Table 3. Forbidden gap of some solids
Material	Eg (eV)
KCuCe₂S₆	1.8
CuTe₂I	1.2
CuH₃C₄IN	2.28
CsCe₂CuSe₄	1.55
Cu2ZnSnS1.84Se2.16	1.27
CuIn₅Se₈	1.32